With a band gap of around 1.56 eV, Lu2NiMnO6 is a semiconductor.

The accepted value for the band gap of yttrium scandium aluminium garnet (Y3Sc2Al3O12) is 6.0 eV.

Consider CuNbO3 (monoclinic), which has a band gap of approximately 2.0 eV.

With a band gap of approximately 2.46 eV, C18H14N2O2S2 is a semiconductor.

Take the band gap of PbHg3Ti4O12 to be around 2.12 eV.

Scandium iodate possesses a band gap of 4.52 eV.